Experimental results

Task: give the experimental result for CsCrBr3 (P63mc).
Answer: unit cell a = 7.588 Å, c = 6.506 Å, 32.44 Å³ per atom

Task: give the experimental result for SrP3 (C2/m).
Answer: unit cell b = 7.288 Å

Task: give the experimental result for LiNbO3 (R-3).
Answer: unit cell a = 5.212 Å, c = 14.356 Å, 11.26 Å³ per atom

Task: give the experimental result for Ba2VI5O17 (P21/c, 293 K).
Answer: unit cell 15.98 Å³ per atom

Q: What unit cell has been measured for K2NaZn2H5C4O14 (P21/c)?
A: 10.71 Å³ per atom.

Task: give the experimental result for HoGa1.12Si0.88 (I41/amd, 120 K).
Answer: unit cell a = 4.066 Å

Task: give the experimental result for CeCu2Ge2 (I4/mmm, powder, 1.5 K).
Answer: unit cell a = 4.143 Å, c = 10.156 Å

Task: give the experimental result for GaP2C13O10 (C2/c, 293 K).
Answer: unit cell 15.96 Å³ per atom

Task: give the experimental result for MnPS2Se (C2/m).
Answer: unit cell b = 10.704 Å, c = 6.933 Å

Task: give the experimental result for TlCu1.73Fe0.27Se2 (I4/mmm).
Answer: unit cell a = 3.917 Å, c = 13.864 Å

Task: give the experimental result for Fe1.05Te (P4/nmm, 300 K).
Answer: unit cell a = 3.822 Å, c = 6.285 Å

Q: What unit cell has been measured for LaGaO3 (Pnma, 295 K)?
A: a = 5.492 Å.

Task: give the experimental result for Se (P21/c).
Answer: unit cell 30.13 Å³ per atom

Q: What unit cell has been measured for GeSe (P63mc, nanostructure)?
A: a = 3.73 Å.

Q: What unit cell has been measured for C21H12OS2 (P2/c, 293 K)?
A: a = 16.974 Å, b = 6.496 Å, c = 7.115 Å.

Task: give the experimental result for Ta4Te16Pd3 (C2/m).
Answer: unit cell 26.26 Å³ per atom